Consider Ag2In2SiSe6, which has a gap of 1.68 eV.

The accepted value for the gap of Ge2SeS is about 1.28 eV.

It takes 2.4 eV to lift an electron across the gap of silicon(IV) selenide (SiSe2).

It takes about 1.77 eV to lift an electron across the gap of Cd4GeSe6.

Cu2GeS0.6Se2.4 (E_g = 1.07 eV) is a semiconductor.

Iridium(IV) selenide (IrSe2) exhibits a gap of 1.0 eV.

The conduction band of TlDyP2Se6 lies around 2.03 eV above its valence band.

How wide is the gap in CsH3(SeO3)2? It's around 4.77 eV.

The accepted value for the gap of Rb2CdP2Se6 is 2.58 eV.

How wide is the gap in Na0.35K0.65AsSe2? It's about 2.01 eV.